CuCo2O4 is known to have an energy gap of 1.38 eV.

Np has no energy gap: it is a metal.

For LiNiPO4, the energy gap is approximately 5.1 eV.

The energy gap of Ni3S2 is 0 eV, as it is metallic.

MgTi(NiSb)2's energy gap is approximately 0.22 eV.

For UNi2Ga, the energy gap is zero.